## Li0.9Zn0.1Ge1.9Ga0.1N3 (Cmc21)
Measured results
unit cell: a = 9.546 Å, b = 5.521 Å, c = 5.059 Å

## Li4C60 (C2/m, powder, monoclinic 2D polymer, I2/m setting, 3.5 K)
Measured results
unit cell: a = 9.329 Å

## C14H8CuN6O2 (P-1, 100 K)
Measured results
unit cell: 10.46 Å³ per atom

## MnGeO3 (Pbca)
Measured results
unit cell: a = 5.477 Å, b = 19.267 Å, c = 9.248 Å, 12.20 Å³ per atom

## Nb2O5 (C2/c)
Measured results
unit cell: c = 5.56 Å

## MoBe12 (I4/mmm)
Measured results
unit cell: a = 7.271 Å, c = 4.234 Å

## FeGa2.634Al0.366 (P42/mnm)
Measured results
unit cell: a = 6.263 Å, c = 6.549 Å

## BaFe2As2 (I4/mmm)
Measured results
unit cell: a = 3.963 Å, c = 13.022 Å